Table 5. Bandgap of some solids
Material	$E_g$ (eV)
CsSnCl1.5Br1.5	2.26
Cs2SnCl5.6Br0.4	3.87